| Material | Band gap (eV) |
|---|---|
| CaTiO3 | 3.5 |
| Ti3SiC2 | 0 |
| Ba2Ti2Fe2As4O | 0 |
| Ti5S | 0 |
| Ti75Nb25 | 0 |
| TiNi2Al | 0 |